With a bandgap of 2.46 eV, BaZnGeSe4 is a semiconductor. Ba2Mo15Se19 has no bandgap: it is a metal. The accepted value for the bandgap of BaFe2S3 is 0.16 eV. Ba5(BO3)3F is an insulator whose bandgap is 5.3 eV. BaHgSnSe4 is a semiconductor whose bandgap is about 1.98 eV. BaZrN2 has a bandgap of 1.97 eV.